Some typical values of the forbidden gap are 0 eV for Ce7Ni3, 0 eV for Ce2C3, 0 eV for CeN, 0 eV for CePd2Si2, 0 eV for CeRh2, 0 eV for CeCoIn5, 0 eV for CeFeGe3, 0 eV for Ce5Rh4, 0 eV for CeMg and 0 eV for CeNiAsO.